Band gap
- InBO₃: 5.3 eV
- NH₄Zn₂BO₃Cl₂: 6.53 eV
- Bi(BO₂)₃: 4.55 eV
- NbB: 0 eV